The forbidden gap is 0.38 eV for ScNiSb, 2.1 eV for GdScS3, 3.9 eV for ScCuCa0.03O2, 0 eV for ScC, 0 eV for Sc5Si3, 2.9 eV for Sr3Sc2Cu2Se2O5, 3.21 eV for BaSr2Sc2Cu2S2O5, 2.13 eV for Sc2Se3, 0 eV for RhSc and 0 eV for Sc6NiTe2.